For Cu0.88Ag0.1InTe2, Eg = 0.96 eV. What is the band gap of MnCu2GeSe4? It is 1.48 eV. Eg(Cu2GeS1.2Se1.8) = 1.26 eV. The band gap of YbCu2Ge2 is 0 eV, as it is metallic. Sr2InO3CuS (Eg = 2.29 eV) is a semiconductor. Nb8Cu2O21 (Eg = 1.65 eV) is a semiconductor. What is the band gap of SnCu5? It has none, as it is a metal. Consider Cu3PS3Se, which has a band gap of 2.06 eV. The band gap of copper tantalum selenide (Cu3TaSe4) is about 2.35 eV. Copper zinc silicon sulfide is known to have a band gap of 3.04 eV.